composition & method & unit cell \\
\hline
Fe3O4 (Fd-3m) & experiment & a = 8.4 Å, 10.58 Å³ per atom \\
ZrSiTe (P4/nmm) & experiment & a = 3.692 Å, c = 9.499 Å, 21.58 Å³ per atom \\
MgGeO3 (Pbca, powder, 298 K) & experiment & a = 18.815 Å, b = 8.957 Å, c = 5.343 Å \\
TbCu5.53Ga6.47 (I4/mmm, 298 K) & experiment & a = 8.622 Å, c = 5.175 Å \\
Mn2.76Fe0.21Pt1.03 (Pm-3m, 295 K) & experiment & a = 3.829 Å \\
CuBi0.93Pb0.07TeO (P4/nmm) & experiment & a = 4.04 Å, c = 9.601 Å \\
CrP3O9 (Cc, 293 K) & experiment & 11.86 Å³ per atom \\
Ba2NiTeO6 (R-3m) & experiment & a = 5.797 Å, c = 28.595 Å, 13.87 Å³ per atom \\